composition	unit cell (measured)
ZrAlCo2 (Fm-3m)	a = 6.078 Å